composition	unit cell (measured)
EuPd3 (Pm-3m)	a = 4.09 Å
C9H8BrNO2 (P-1, 296 K)	a = 6.979 Å, b = 7.412 Å, c = 9.766 Å
Ni3Se2 (R32)	a = 6.015 Å, c = 7.286 Å, 15.22 Å³ per atom
TlAgI2 (I4/mcm)	a = 8.34 Å, c = 7.66 Å, 33.30 Å³ per atom
C11H8O3 (C2/c, 291 K)	10.23 Å³ per atom
Na2MnH8S2O12 (P21/c, 293 K)	10.22 Å³ per atom
NbAg7S6 (Pc)	20.50 Å³ per atom
Hf0.034Mo0.816B2 (P6/mmm)	a = 3.045 Å
FeNiAs6 (Im-3)	a = 8.256 Å
Mg2Co12As7 (Pnma)	a = 12.096 Å, b = 3.67 Å, c = 24.93 Å
C6H4ClNO2 (P-1, 90 K)	a = 3.741 Å, b = 5.761 Å, c = 14.737 Å
In0.94Hg0.06 (I4/mmm, 78 K)	c = 4.827 Å
Re0.3Rh0.7 (P63/mmc)	a = 2.719 Å, c = 4.348 Å
C10H8Br2N2Zn (P-1, 191 K)	12.84 Å³ per atom
KNbP2O8 (P21/c)	14.96 Å³ per atom
Pr0.98Sb0.81Te1.21 (P4/nmm)	a = 4.359 Å, c = 9.375 Å
Li3Pd (Fm-3m)	a = 6.187 Å, 14.80 Å³ per atom
EuCu3Fe4O12 (Im-3, ceramic, A-site ordered quadruple perovskite, low-temperature antiferromagnetic insulator, 100 K)	a = 7.373 Å
Nb2CrB2 (P4/mbm, powder)	a = 5.925 Å, c = 3.24 Å
Nb0.9Ta0.1Se2 (P63/mmc)	a = 3.442 Å, c = 12.56 Å
NdCoPO (P4/nmm, powder)	a = 3.908 Å, c = 8.172 Å
BTe3O3F15 (P63/m)	a = 9.218 Å, c = 9.207 Å, 15.40 Å³ per atom
TaGaCo2 (Fm-3m)	a = 5.923 Å, 12.99 Å³ per atom
CaC4O5N2H10 (P-1, 296 K)	8.92 Å³ per atom
EuAl2Si2 (P-3m1, powder)	a = 4.181 Å, c = 7.259 Å
H4C3N4 (P21/c, 295 K)	9.98 Å³ per atom
EuIn2As2 (P63/mmc, hexagonal, 150 K)	a = 4.207 Å, c = 17.849 Å
TiB2 (P6/mmm)	a = 3.03 Å, c = 3.23 Å
NH4HS2O7 (P21/c)	a = 7.293 Å, b = 10.797 Å, c = 8.433 Å
K2Ta2O3F6 (Pnma)	a = 10.22 Å, b = 5.57 Å, c = 14.52 Å, 15.90 Å³ per atom
SnPd5 (Fm-3m)	a = 3.941 Å
NiC8H12N4O2B2F8 (I4/mcm, powder, tetragonal, 300 K)	a = 9.917 Å